Band gap
- Ba3Sc2Cu2S2O5: 3.27 eV
- La2O2SO4: 5.3 eV